LuRu₂ has no band gap: it is a metal. For Lu₂C₃, the band gap is zero. LuRh₄B₄ has no band gap: it is a metal. Lu(FeGe)₂ has no band gap: it is a metal.